Values from experiment

Cu (Fm-3m): Approximate intrinsic stacking-fault energy of fcc Cu with 5.0 at.% of the Cu replaced by Al; absolute value, positive means the fault costs energy (lowered from 45 mJ/m2 in pure Cu) by measurement -> value 20 mJ/m2
Ag (Fm-3m, fcc): stacking fault energy of fcc Ag metal, quoted from earlier experiment by measurement -> value 22 mJ/m2
Cu (Fm-3m): Intrinsic stacking-fault energy of pure fcc Cu (0 at.% Al), the reference point of a series in which it falls as Al replaces Cu; absolute value, positive means the fault costs energy by measurement -> value 43 mJ/m2